Measured properties

By experiment, one obtains for TiNiSn (F-43m, 300 K) a thermal conductivity of 9.3 W/(m K).

Measurements on GdScO3 (Pnma, 350 K) yield a thermal conductivity of 3.5 W/(m K).

By experiment, one obtains for PbTe0.9Se0.1 (Fm-3m, subtracted, 295 K) a thermal conductivity of 1.1 W/(m K).

Measurements on ZnSnPAs (I-42d, 300 K) yield a thermal conductivity of 2.3 W/(m K).

Measurements on PtSe2 (P-3m1, give or take 0.7, along c, at room temperature, by frequency-domain thermoreflectance, on a bulk crystal) yield a thermal conductivity of 4.6 W/(m K).

Measurements on BaCd2As2 (P-3m1, polycrystal, subtracted, 300 K) yield a thermal conductivity of 2.8 W/(m K).

Measurements on PH6NO4 (I-42d, in the basal plane, 303 K) yield a thermal conductivity of 1.1 W/(m K).

Measurements on Ca(MgBi)2 (P-3m1, polycrystal, subtracted, 295 K) yield a thermal conductivity of 2.9 W/(m K).

By experiment, one obtains for NaF (Fm-3m, 300 K) a thermal conductivity of 18 W/(m K).

By experiment, one obtains for Zn0.96Be0.04Se (F-43m, 295 K) a thermal conductivity of 8 W/(m K).

By experiment, one obtains for ZnS (F-43m, polycrystal, 99.99% dense, 300 K) a thermal conductivity of 19 W/(m K).

By experiment, one obtains for GaP (F-43m, 300 K) a thermal conductivity of 100 W/(m K).

Measurements on GeSe (Pnma, polycrystal, 300 K) yield a thermal conductivity of 1.8 W/(m K).

By experiment, one obtains for In0.80Ga0.20N (P63mc, film, 723 nm, 295 K) a thermal conductivity of 5.3 W/(m K).

By experiment, one obtains for CdTe (F-43m, 295 K) a thermal conductivity of 5.3 W/(m K).

By experiment, one obtains for Cd0.95Be0.05Te (F-43m, 295 K) a thermal conductivity of 2.4 W/(m K).

By experiment, one obtains for ZrCoBi (F-43m, polycrystal, subtracted, 295 K) a thermal conductivity of 8.9 W/(m K).